Band gap
- Li: 0 eV
- LiBa2GaS4: 3.54 eV